Laboratory data

BiVO4 (C2/c, by magic-angle-spinning NMR, on a polycrystal, for V) was studied experimentally, and its NMR shielding span equals 146.8 ppm. PbF2 (Pnma, by NMR, for Pb) was studied experimentally, and its NMR shielding span equals 470 ppm.